Measured properties

| composition | value [% Ga on the Al sites], lab-measured |
|---|---|
| UAlCo (P-62m): Approximate Ga content at which ferromagnetism sets in as Ga replaces Al in UCoAl1-xGax; with less Ga the ground state is paramagnetic, as in UCoAl | 20 |